Laboratory data

## RbAlF4 (P4/mbm): Temperature of the continuous (second-order) ferroelastic transition of RbAlF4 from tetragonal P4/mbm (stable above) to its orthorhombic low-temperature phase (stable below)
Measured results
value: 282.1 K